Values from experiment

MgTiO3 (R-3): Pressure slope of the highest Raman mode, the Ag Ti-O stretch near 714 cm-1; the frequency rises on compression, data to 27 GPa at room temperature by measurement -> value 3.1 cm-1/GPa